Ta2NiS5 is a narrow-gap material with a band gap of 0.27 eV. Pb3.0SBr2.6I1.5's band gap is about 2.33 eV. With a band gap of about 1.2 eV, RhAsS is a semiconductor. The band gap of Hg3Bi2S2Cl8 is approximately 3.26 eV.